Table 6. Bandgap of some solids
Material	Eg (eV)
CaHg₃	0
Ag₆HgSiSe₆	1.0
HgTlS₂	1.28
KHgSb	0.2
HoBi	0
HoMo₆S₈	0
HoMnO₃	1.35
Ho₂O₃	5.3
AsI₃	2.08
Bi₄ClI₃O₄	1.81